Laboratory data

AsH3CS3F6 (P-1) | lab-measured | unit cell 14.74 Å³ per atom